| Crystal | E_g (eV) |
|---|---|
| argon | 14.2 |
| In3As2P | 0.7 |